Experimental results

compound & method & unit cell \\
\hline
C21H17ClFN3O2 (P1, 100 K) & experiment & 10.3 Å³ per atom \\